Some typical values of the band-gap energy are 0 eV for lanthanum disilicide (LaSi2), 0 eV for La3Se4, 0 eV for LaRhSi2 and 0 eV for AlLa3.